| Crystal | Band gap (eV) |
|---|---|
| K2CsSb | 1.0 |
| Gd2FeSbO7 | 2.15 |